The accepted value for the bandgap of Cu₃PS₃Se is approximately 2.06 eV.

Silver thioarsenite (Ag₃AsS₃) is a semiconductor with a bandgap of about 2.0 eV.